Cadmium metastannate has a 3.0 eV bandgap.

The bandgap in SnP2S6 amounts to 2.3 eV.

Consider SnSe0.7Te0.3, which has a bandgap of 0.64 eV.

Pb0.85Sn0.15Te is a narrow-gap material with a bandgap of around 0.11 eV.